- Fe2P (P-62m): Approximate Ni content up to which Ni replacing Fe in Fe2P enters only the tetrahedral metal site (3f); beyond it Ni goes almost randomly onto the tetrahedral and pyramidal sites: value (experimental) 30 mol % Ni2P